Measured properties

UO2 (Fm-3m, polycrystal) was studied experimentally, and its longitudinal speed of sound equals 5.5 km/s.
As measured, Bi2Te3 (R-3m, polycrystal, 300 K) is found to have a longitudinal speed of sound of 2.8 km/s.